GaTe0.6Se0.4
Band gap: 1.78 eV

thallium gallium disulfide
Band gap: 2.45 eV